What is the band gap of CePtIn? It has none, as it is a metal.

The accepted value for the band gap of Ba₅In₄Te₄S₇ is 2.13 eV.

AgInS₂ (chalcopyrite)'s band gap is 1.9 eV.

For indium(III) telluride, E_g = 1.0 eV.